Cu0.675Ga0.62Ge0.365S2 exhibits a bandgap of approximately 2.24 eV. For Ge2SeS, the bandgap is 1.28 eV.